For HfNCl, the band gap is 3.5 eV.

CsSnCl3 is a semiconductor with a band gap of about 2.8 eV.

RhSeCl has a 1.4 eV band gap.

CsPbBr1.8Cl1.2 possesses a band gap of 2.53 eV.